It takes 3.17 eV to lift an electron across the energy gap of Sr₂ScO₃CuS. The energy gap of BiYWO₆ (2.71 eV) is narrower than that of Ba₂WO₅ (3.9 eV). Eg(Sr₂Mg(BO₃)₂) = 7.21 eV. Mg₃(VO₄)₂ is a wide-gap material whose energy gap is 3.85 eV. Take the energy gap of PrO₂ to be 2.0 eV.